LaIrSi is a metal (E_g = 0 eV).

For LaOMnAs, E_g = 1.07 eV.

AgLaSiS4 (P21/c) (E_g = 3.33 eV) is a wide-gap material.

For LaFe4P12, the gap is zero.

Krypton possesses a gap of around 11.61 eV.

The valence and conduction bands of potassium chloride are separated by 8.5 eV.